Some typical values of the band gap are 3.5 eV for copper aluminum sulfide and 0 eV for Al6Re.